Measured properties

Researchers measured Ag2F (P-3m1) and found that its superconducting temperature is 0.066 K.
Researchers measured BaPd2As2 (I4/mmm, by resistivity and magnetic susceptibility, on a single crystal) and found that its superconducting temperature is 3.85 K.
Researchers measured ThSi2 (I41/amd) and found that its superconducting temperature is 3.2 K.
When Ca3Rh4Sn13 (Pm-3n, by magnetic susceptibility, on a single crystal) is measured, the superconducting temperature is 8 K.
When Ba2Bi3 (Immm) is measured, the superconducting temperature is 4.4 K.
Researchers measured W2B (I4/mcm) and found that its superconducting temperature is 3.2 K.
When AuSn4 (Aea2, by heat capacity, on a single crystal) is measured, the superconducting temperature is 2.42 K.
When PrOs4Sb12 (Im-3, by resistivity and ac susceptibility, on a single crystal) is measured, the superconducting temperature is 1.85 K.
Researchers measured CoSi2 (Fm-3m, give or take 0.1, for thicknesses of about 35 nm or more, from the electrical resistance, on films on silicon) and found that its superconducting temperature is 1.45 K.
When CaPd2Ge2 (I4/mmm, from the heat capacity, on a single crystal) is measured, the superconducting temperature is 1.69 K.